LaNiO3 (R-3c): Highest Rh content x at which LaNi1-xRhxO3 keeps the rhombohedral R-3c structure of LaNiO3 as a single phase. Structural distortion grows as Rh replaces Ni, and an immiscibility gap from x = 0.15 to 0.25 separates this phase from the orthorhombic Pnma perovskite | experimental | value 0.15 Rh fraction x of the Ni sites